The band gap is 1.84 eV for BiOBr0.625I0.375, 1.1 eV for LaVO3, 2.06 eV for Sr2FeNbO6 and 2.56 eV for LaSO.